The band gap is 3.3 eV for Ba2ZrTiO6, 2.46 eV for Ba2CoWO6, 5.64 eV for Ba3Lu4O9, 2.3 eV for BaY2NiO5, 0.7 eV for Ba8Al2IrO14, 0.1 eV for Ba4In8Sb16, 3.09 eV for Ba3Sc2Cu2Se2O5, 5.9 eV for BaTeH2(OF2)2, 1.96 eV for BaGdCuSe3 and 2.62 eV for Cu2BaSiSe4.